Some typical values of the band gap are 2.3 eV for MgSnN2 and 4.0 eV for BaMg3SiN4.